Cd0.9432Zn0.0568Te
Bandgap: 1.55 eV

Cd0.9482Zn0.0518Te
Bandgap: 1.54 eV

Cd3In2Te6
Bandgap: 1.16 eV

Al2CdSe4
Bandgap: 2.95 eV

Cs2Cd3Te4
Bandgap: 2.45 eV

CdBr2
Bandgap: 4.5 eV

Eu(CdSb)2
Bandgap: 0.52 eV

Li2CdSnSe4
Bandgap: 2.2 eV

BaCd2P2
Bandgap: 1.46 eV

Cd2Os2O7
Bandgap: 0.08 eV